For LaOs2, the bandgap is zero.

YVSe2O8's bandgap is approximately 2.7 eV.

For Ti0.9375V0.0625O2, Eg = 2.91 eV.

Lu2O3 is an insulator. Its bandgap is 5.5 eV.